PtTl2 has no gap: it is a metal. What is the gap of thallous iodide? It is about 2.8 eV. Tl3Y is a metal, with no gap. Tl2Hg3Te4 and CsTl0.9Cl3 have gaps of 0.9 and 2.5 eV, respectively. The conduction band of Tl4Sn5S12 lies approximately 1.51 eV above its valence band.